CaSi2 (R-3m): Approximate entropy of transformation from rhombohedral CaSi2 (R-3m) to tetragonal CaSi2 (alpha-ThSi2 type, I41/amd): S(I41/amd) minus S(R-3m), per mole of CaSi2, from the measured pressure-temperature phase boundary and volume change. Positive means the tetragonal form has the higher entropy by measurement -> value 3.2 cal/(mol K)